The band gap is 2.8 eV for Dy3GaS6, 2.29 eV for Cu0.635Ga0.62Ge0.375S2, 4.6 eV for Ge0.969Ga0.026Mo0.005O2, 3.4 eV for Li0.6Ag0.4GaS2, 0.57 eV for In3GaAs4 and 3.51 eV for Li2Ga2GeS6.